Zn0.25Mn0.75Ga2Se4 has a 2.52 eV gap. Take the gap of GaN to be 3.4 eV. For Ga0.6In0.4As, the gap is 0.9 eV. The gap of Cu0.665Ga0.635Ge0.36S2 is around 2.28 eV.